The conduction band of SrO lies 5.8 eV above its valence band.

Another example is CuTaO₃, with a band gap of 2.23 eV.

LaNb₃O₉ is characterized by a band gap of 3.22 eV.

With a band gap of around 3.77 eV, BaNb₂O₆ is a wide-gap material.

It takes 3.0 eV to lift an electron across the band gap of Cu0.11Li0.89GaO2.

Y₄AlSiNO₈ exhibits a band gap of 4.56 eV.